Table 2. Band gap of some solids
Material	Eg (eV)
LaPd2B2C	0
CuLa3GeSe7	2.0
LaRh5	0
LaS1.86Se0.14	2.5
LaPt	0
LaPt2	0
LaI3	3.3
La2Te3	1.4
LaI2	0
LaMg6Ga6S16	3.0